Zirconium (Zr) has no band gap: it is a metal. Zr2SeC has no band gap: it is a metal. For zirconium monosilicide, the band gap is zero. Zirconium monoboride is a metal (Eg = 0 eV). Zr5Sn3 is metallic, so its band gap is 0 eV. Zr0.2Ti0.8S3 is known to have a band gap of 1.19 eV.